Band gap
- LiMo₆Se₈: 0 eV
- ZnSe0.91Te0.09: 2.42 eV
- BiSeI: 1.32 eV
- KPAuSe₃: 1.93 eV
- PbVO₂(SeO₃)F: 2.69 eV
- Tl₂SnSe₃: 1.3 eV